[experimental] Ge0.82Sn0.18 (Fd-3m, 300 K): highest zone-centre phonon = 286.7 cm⁻¹
[experimental] NbAs (I41md, non-centrosymmetric body-centred tetragonal (NbAs type), 300 K): highest zone-centre phonon = 268.2 cm⁻¹
[experimental] CuSbSe2 (Pnma, film): highest zone-centre phonon = 223.1 cm⁻¹
[experimental] CuMnO2 (C2/m, powder): highest zone-centre phonon = 679 cm⁻¹
[experimental] Nd2Sn2O7 (Fd-3m): highest zone-centre phonon = 720 cm⁻¹
[experimental] YbPO4 (I41/amd, 295 K): highest zone-centre phonon = 1065 cm⁻¹
[experimental] Zn0.25Fe2.75O4 (Fd-3m): highest zone-centre phonon = 680 cm⁻¹
[experimental] KCdCO3F (P-6c2, the peak of a broad band, by infrared spectroscopy, on a powder in KBr): highest zone-centre phonon = 1432 cm⁻¹
[experimental] Cu2ZnSnSe4 (I-4, powder): highest zone-centre phonon = 236 cm⁻¹
[experimental] Cs2NaYCl6 (Fm-3m): highest zone-centre phonon = 285 cm⁻¹
[experimental] C16H8Cl2N2O2 (P21/c, powder): highest zone-centre phonon = 3281 cm⁻¹
[experimental] AlAs (F-43m, film, 1.7 K): highest zone-centre phonon = 362.1 cm⁻¹